Eg(Lu0.5Tm0.5VO4) = 3.66 eV.

Pb₂V₃Se₅O₁₈ (Eg = 3.14 eV) is a wide-gap material.